composition	value (experimental) [muB per Co atom]
W (Im-3m): Paramagnetic 'effective' moment per Co atom (gS) dissolved in bcc W at 0.53 and 1.05 at.% Co, from the Curie constant of the susceptibility (uncertainty 0.10); a local moment, not an ordered one	1.79
Pd (Fm-3m): Total ferromagnetic moment per Co atom in Pd, including the polarised Pd around it, at the greatest dilution (alloys down to 0.1 at.% Co). Printed as a range, 9 to 10 muB; this is its lower end. The moment per Co falls as Co content rises, to 1.7 muB in pure Co	9
Pd (Fm-3m): Total ferromagnetic saturation moment per Co atom, including the moment induced on Pd, in Pd with 40 at.% Co	2.8
Co2Si (Pnma, nanostructure, 10 K): Surface-induced ferromagnetic moment of Co2Si nanoclusters (particles, not flat films): the largest average moment per Co atom at 10 K among clusters of mean size 0.6 to 29.5 nm, up from nearly zero in the bulk	0.7